compound	value (measured) [K]
VTe2 (P-3m1, film, 10 layers): Lower of two possible charge-density-wave transition temperatures in a VTe2 film about ten layers thick, seen as a resistance anomaly (period of the order unknown)	135
BaTiO3 (R3m, polycrystal): Ferroelectric Curie temperature (approximate; cubic paraelectric to tetragonal ferroelectric) with 8% of Ti replaced by Zr (lowered from about 404 K in pure BaTiO3)	368
Mn3Ge (P63/mmc): Curie temperature (ferromagnetic order) of bulk Mn3Ge made at high pressure in the cubic L12 (Pm-3m) structure instead of hexagonal P63/mmc (the hexagonal phase orders as a triangular antiferromagnet at about 365 K)	400
Cr2HgS4 (Fd-3m, polycrystal): Antiferromagnetic ordering (Neel) temperature of HgCr2S4 under 5 kbar of hydrostatic compression in a 10 kOe field; at zero pressure the same field holds the crystal in a field-polarised ferromagnetic state	10